{"formula": "Na4B9Se9 (P21/c)", "source": "experimental", "unit cell": "20.66 Å³ per atom"}
{"formula": "NiPS3 (C2/m)", "source": "experimental", "unit cell": "a = 5.812 Å"}
{"formula": "C8H4F4I2S (P-1, 293 K)", "source": "experimental", "unit cell": "15.08 Å³ per atom"}
{"formula": "CdH10C3SCl2O2 (Pna21, 150 K)", "source": "experimental", "unit cell": "a = 8.402 Å, b = 14.28 Å, c = 7.498 Å, 11.84 Å³ per atom"}
{"formula": "C6H8O2N3Cl (P21/c, 298 K)", "source": "experimental", "unit cell": "10.38 Å³ per atom"}
{"formula": "LaTe3 (Cmcm)", "source": "experimental", "unit cell": "b = 26.22 Å"}
{"formula": "Ca3Tl2O6 (Pbam)", "source": "experimental", "unit cell": "a = 11.253 Å, b = 16.513 Å, c = 3.335 Å, 14.08 Å³ per atom"}
{"formula": "Mg2V2O7 (P21/c, powder, alpha, monoclinic)", "source": "experimental", "unit cell": "a = 6.605 Å, b = 8.414 Å, c = 9.483 Å"}
{"formula": "GdPdSn (Pnma, polycrystal)", "source": "experimental", "unit cell": "c = 7.912 Å"}
{"formula": "BC12ClF10 (P21/c, 294 K)", "source": "experimental", "unit cell": "13.27 Å³ per atom"}
{"formula": "H7C6N3O (C2/c, 293 K)", "source": "experimental", "unit cell": "9.13 Å³ per atom"}
{"formula": "Ba0.75Sr0.25TiO3 (P4mm)", "source": "experimental", "unit cell": "a = 3.977 Å, c = 3.988 Å"}
{"formula": "Tb4Sb3 (I-43d)", "source": "experimental", "unit cell": "a = 9.159 Å, 27.44 Å³ per atom"}
{"formula": "ZnO (P63mc)", "source": "experimental", "unit cell": "a = 3.242 Å, c = 5.188 Å, 11.80 Å³ per atom"}
{"formula": "VBiO4 (C2/c, 4 K)", "source": "experimental", "unit cell": "12.93 Å³ per atom"}
{"formula": "C4H8O5N2 (P21/c, 150 K)", "source": "experimental", "unit cell": "9.04 Å³ per atom"}